Sn1.03Te is known to have a gap of around 0.21 eV. The gap of RhSn2 is 0 eV, as it is metallic.